Band gap
- Li0.9Zn0.1Ge1.9Ga0.1N3: 3.72 eV
- Rb₄GeP₄S₁₂: 3.0 eV
- Li₂CdGeS₄: 3.15 eV
- cobalt digermanide: 0 eV
- copper cadmium germanium sulfide: 2.05 eV
- Ag₂GeS₃: 1.98 eV
- V₃Ge₂: 0 eV
- cadmium thiogermanate: 2.52 eV
- Cu0.635Ga0.62Ge0.375S2: 2.29 eV
- EuIr₄In₂Ge₄: 0.26 eV